| Material | Bandgap (eV) |
|---|---|
| CsInTe2 | 2.16 |
| Cs2SnCl4.25Br1.75 | 3.77 |
| Cs3Sb1.86Bi0.14Cl9 | 2.88 |
| CsCu5S3 | 1.41 |
| Cs2Sb2Sn3S10 | 2.34 |
| cesium trichlorostannate (CsSnCl3) | 2.8 |
| caesium chloride | 8.3 |
| cesium cadmium bromide | 4.1 |
| CsPbBr0.6Cl2.4 | 2.79 |
| caesium bromide | 7.3 |